BaNbO(IO3)5 possesses a gap of 3.64 eV. Titanium(III) oxychloride is a semiconductor. Its gap is about 1.8 eV. GaFeO3 has a gap of around 2.7 eV. The gap in La5Ti2CuS5O7 amounts to around 1.9 eV. Zinc metavanadate and Na2Ca2(CO3)3 have gaps of 2.09 and 6.05 eV, respectively.